SrFe4Sb12 is a metal (E_g = 0 eV).

BaFe2As2 is metallic, so its energy gap is 0 eV.

BaCsFe4As4 has an energy gap of 0 eV. It is a metal.

NaFe(WO4)2's energy gap is 2.3 eV.

FeB4 has an energy gap of 0 eV. It is a metal.

LaFe4P12 has an energy gap of 0 eV. It is a metal.

HoFe0.5Cr0.5O3 is a semiconductor whose energy gap is 1.94 eV.

With an energy gap of around 2.2 eV, Sr3Fe2Cl2O5 is a semiconductor.

Fe2O3 has a 2.2 eV energy gap.

In2FeS4 is a semiconductor whose energy gap is 1.38 eV.